composition	value (measured) [cm-1]
GaP (F-43m): Approximate optical ionisation energy of the isolated Te donor on the P site in GaP: depth of its ground state below the conduction-band minimum, at dilute doping	740